According to lab measurements, SrB12H12O8 (R-3) has a unit cell of a = 10.127 Å, c = 14.629 Å, 13.12 Å³ per atom.
In the laboratory, RbSn2Br5 (I4/mcm, powder, tetragonal, (NH4)Pb2Br5 type, 295 K) shows a unit cell of a = 8.433 Å, c = 14.735 Å.
In the laboratory, Pb0.5Ba0.5ZrO3 (Pm-3m) shows a unit cell of a = 4.182 Å.
In the laboratory, CaSi2O5 (C2/c) shows a unit cell of a = 6.342 Å.
In the laboratory, Ba2CdReO6 (Fm-3m, powder, 300 K) shows a unit cell of a = 8.326 Å.
In the laboratory, CrGeTe3 (R-3, powder) shows a unit cell of a = 6.829 Å, c = 20.58 Å.
In the laboratory, C8H12FeN2O2S2 (P-1, 100 K) shows a unit cell of 11.61 Å³ per atom.
According to lab measurements, Co1.5Cr0.5FeGe (Fm-3m, 295 K) has a unit cell of a = 5.76 Å.
According to lab measurements, Ti0.5Sn0.5O2 (P42/mnm) has a unit cell of a = 4.666 Å, c = 3.073 Å.
In the laboratory, Cd(InTe2)2 (I-4) shows a unit cell of a = 6.205 Å, c = 12.401 Å.
According to lab measurements, FeS2 (Pa-3, pyrite) has a unit cell of a = 5.428 Å.
According to lab measurements, K2TeW3O12 (P21/c) has a unit cell of 15.08 Å³ per atom.
According to lab measurements, LaPr3(CoP)8 (I4/mmm, 4 K) has a unit cell of a = 3.907 Å, c = 9.745 Å.
According to lab measurements, ScIO (C2/m) has a unit cell of a = 19.333 Å, b = 3.861 Å, c = 7.224 Å.
According to lab measurements, ZnSiN2 (Pna21, powder) has a unit cell of a = 5.246 Å, b = 6.28 Å, c = 5.022 Å.
According to lab measurements, SiH3I (P21/c) has a unit cell of 19.59 Å³ per atom.
In the laboratory, MoTe2 (P21/m, powder) shows a unit cell of c = 13.883 Å.
In the laboratory, La0.95Sr0.05TiO3 (Pnma) shows a unit cell of c = 5.601 Å.
In the laboratory, Th2BiN2 (I4/mmm) shows a unit cell of a = 4.075 Å, c = 13.62 Å, 22.62 Å³ per atom.
In the laboratory, Ce2NCl3 (Ibam) shows a unit cell of a = 13.602 Å, b = 6.89 Å, c = 6.14 Å.
According to lab measurements, Ba2Nd0.8Mn0.2MoO6 (I4/m, tetragonal rock-salt-ordered double perovskite, 298 K) has a unit cell of a = 5.991 Å, c = 8.465 Å.
According to lab measurements, H4PbC2O6 (Pnma, 296 K) has a unit cell of a = 9.053 Å, b = 7.834 Å, c = 8.036 Å, 10.96 Å³ per atom.
In the laboratory, Ba2YCu3O7 (Pmmm) shows a unit cell of a = 3.814 Å, b = 3.881 Å, c = 11.639 Å, 13.25 Å³ per atom.
In the laboratory, Li2NiS2O8 (Pbca, 293 K) shows a unit cell of a = 9.001 Å, b = 13.543 Å, c = 9.126 Å, 10.70 Å³ per atom.
According to lab measurements, Sr2CoCu2S2O2 (I4/mmm) has a unit cell of a = 3.991 Å, c = 17.716 Å, 15.68 Å³ per atom.
In the laboratory, Ta2Zn3O8 (C2/c) shows a unit cell of 12.26 Å³ per atom.
In the laboratory, Nb3Ge (Pm-3n, powder) shows a unit cell of a = 5.144 Å.
According to lab measurements, C3H5BNF4 (P-1, 100 K) has a unit cell of 9.83 Å³ per atom.
According to lab measurements, ErSiIr (Pnma) has a unit cell of a = 6.734 Å, b = 4.161 Å, c = 7.449 Å, 17.39 Å³ per atom.
According to lab measurements, Ba0.95Y0.05TiO3 (P4mm, 295 K) has a unit cell of a = 3.989 Å, c = 4.038 Å.
According to lab measurements, Mg0.978Al0.022B2 (P6/mmm) has a unit cell of a = 3.082 Å, c = 3.499 Å.
According to lab measurements, SrTa4O11 (P6322, 295 K) has a unit cell of a = 6.254 Å, c = 12.332 Å, 13.05 Å³ per atom.